The band gap of Ca6SiGeO2 is approximately 0.84 eV.

The band gap of GdPt3Si is 0 eV, as it is metallic.

$E_g$(Si6O3H6) = 2.6 eV.

Consider SiO2, which has a band gap of around 9.0 eV.

NbSiAs has a band gap of 0 eV. It is a metal.

Ag2SrSiS4 has a band gap of 2.08 eV.

Mg2Si is a semiconductor whose band gap is 0.78 eV.

$E_g$(Ba3SiSe5) = 2.58 eV.

(TaSe4)2I ($E_g$ = 0.26 eV) is a narrow-gap material.

BaZnGeSe4 is characterized by a band gap of around 2.46 eV.